europium(III) oxide
Bandgap: 4.3 eV

BaZr0.92Fe0.08O3
Bandgap: 3.2 eV

rubidium lanthanum tantalate
Bandgap: 3.88 eV

Eu2CuO4
Bandgap: 1.7 eV